{"formula": "BC9N2Br2Cl5F2 (P-1, 90 K)", "source": "measured", "unit cell": "16.62 Å³ per atom"}
{"formula": "Ba3(CdSb2)2 (C2/m, 120 K)", "source": "measured", "unit cell": "a = 17.835 Å, b = 4.867 Å, c = 7.684 Å"}